Table 9. Band gap of some solids
Material	$E_g$ (eV)
SnS1.62Se0.38	1.79
Mo₆S₈	0